For Nd4InSbS9, $E_g$ = 2.12 eV.

ZnTm2S4 is known to have a band gap of about 3.6 eV.

Consider GeS0.63Se0.37, which has a band gap of around 1.42 eV.

Sn3Se5S ($E_g$ = 1.41 eV) is a semiconductor.

ZnSc2S4 is characterized by a band gap of 2.1 eV.

CdCr2S4 is known to have a band gap of 1.6 eV.